InNi3 is a metallic conductor, and has no band gap. It takes 1.8 eV to lift an electron across the band gap of InTlSnS4. The band gap of UAu2In is 0 eV, as it is metallic. Consider CuInS1.2Se0.8, which has a band gap of 1.16 eV. For In0.4Ga1.6HgSe4, the band gap is 1.99 eV. AgIn5Se8 is characterized by a band gap of about 1.1 eV. Take the band gap of Ga0.6In1.4Se3 to be 2.09 eV. Ba3In2O5Cu2S0.5Se1.5 (Eg = 1.44 eV) is a semiconductor. CsInSn2Se6 possesses a band gap of around 1.78 eV. LISe is characterized by a band gap of 2.86 eV.